compound & method & value [K] \\
\hline
Al(FeB)2 (Cmmm, powder): Curie temperature of the ferromagnetic component with Mn on 30% of the Fe sites, down from 292.4 K without Mn & experiment & 183.16 \\
GaPO4 (P3121): Approximate temperature of the alpha-quartz to beta-quartz structural transition on heating, with 80% of the Ga in GaPO4 replaced by Al (Al0.8Ga0.2PO4); pure GaPO4 instead stays alpha-quartz type until it turns directly to beta-cristobalite near 1253 K & experiment & 993 \\
Sr2FeO4 (I4/mmm, powder): Néel temperature, below which the Fe moments order antiferromagnetically, at ambient pressure & experiment & 60 \\
BaTiO3 (R3m): Temperature (approximate, on heating) at which rhombohedral ferroelectric order gives way to orthorhombic ferroelectric order in pure BaTiO3, the x = 0 reference for Zr substitution & experiment & 200 \\
Mn3Sn (P63/mmc, polycrystal): Curie temperature (ferromagnetic to paramagnetic) of Mn1.7Fe1.3Sn, with 43.3% of the Mn replaced by Fe & experiment & 371 \\
CaSi2 (R-3m): Superconducting transition temperature at 1 atm of CaSi2 quenched in the tetragonal alpha-ThSi2-type (I41/amd) structure; the ordinary R-3m form does not superconduct down to 30 mK & experiment & 1.58 \\
MnPSe3 (R-3): Néel temperature (in-plane Néel-type antiferromagnetic order) of the bulk MnPSe3 crystal, the reference for few-layer (0001) sheets & experiment & 68 \\
TaSe2 (P63/mmc, 3-layer polytype): Superconducting onset temperature of TaSe2 after the change from 2H to 3R (R3m) stacking (absolute value; the source quotes about 0.15 K for 2H) & experiment & 3.2 \\
B2Mo (P6/mmm): Superconducting transition temperature (90% of normal-state resistivity) of AlB2-type MoB2 under a pressure of 109.7 GPa & experiment & 32.4 \\
ZrC (Fm-3m): Critical (consolute) temperature of the miscibility gap of rock-salt Zr1-xTixC, at about x = 0.55 (45 mol% ZrC); below it the solid solution separates into Zr-rich and Ti-rich carbides, above it ZrC and TiC mix in all proportions & experiment & 2273 \\
La2Fe2S2O3 (I4/mmm, powder): Néel temperature, below which the Fe moments have long-range antiferromagnetic order (non-collinear 2k structure, k = (1/2,0,1/2), antiferromagnetic within each Fe2O plane) & experiment & 105 \\
V2O3 (R-3c): Néel temperature with V vacancies, V2-yO3 with y = 0.012 (down from 170 K at y = 0): first-order transition on cooling from the corundum paramagnetic metal to the monoclinic antiferromagnetic insulator & experiment & 70 \\
TbAl2 (Fd-3m, polycrystal): Temperature of the peak in magnetic entropy change (field changes up to 2 T), which the authors identify with the magnetic transition from coherent spin glass to paramagnet, in Tb0.40Y0.60Al2 (60% of the Tb replaced by Y); it falls as Y is added & experiment & 22 \\
MnGe (P213, film, (111) face): Helimagnetic ordering temperature of MnGe(111) films 4.5, 9 and 13.5 nm thick: the same for all three thicknesses, and higher than the roughly 170 K of bulk MnGe & experiment & 200 \\
TiAu (Pmma, polycrystal): Antiferromagnetic Néel temperature at its maximum against pressure, under 5.8 GPa of quasi-hydrostatic pressure (33.1 K at 2.2 GPa in the same sample) & experiment & 35.2 \\
MgB2 (P6/mmm, polycrystal, 30% dense): Superconducting transition temperature (zero resistance) of undoped MgB2, the reference for a series with Cu in place of Mg & experiment & 39.4 \\